The forbidden gap in CuIn₅Te₈ amounts to about 0.94 eV.

The forbidden gap of LuIn₃ is 0 eV, as it is metallic.

How wide is the forbidden gap in In0.4Ga1.6HgSe4? It's approximately 1.99 eV.

InCuSeS is characterized by a forbidden gap of approximately 1.2 eV.

Indium monobromide is a semiconductor whose forbidden gap is 2.13 eV.

What is the forbidden gap of indium(III) sulfide (In₂S₃)? It is 2.0 eV.

Zinc indium telluride (ZnIn₂Te₄) is known to have a forbidden gap of approximately 1.4 eV.

AgInS₂ (chalcopyrite) has a 1.9 eV forbidden gap.

Ba₅In₄Te₄S₇ exhibits a forbidden gap of 2.13 eV.

Zn₃In₂S₆ is known to have a forbidden gap of 2.81 eV.